It takes approximately 2.82 eV to lift an electron across the band gap of Ce3Br(SiS4)2.

Consider Rb2ZrCl4Br2, which has a band gap of about 3.78 eV.

Hg2TeBr3 has a band gap of about 2.03 eV.

Ag6PS5Br exhibits a band gap of about 1.95 eV.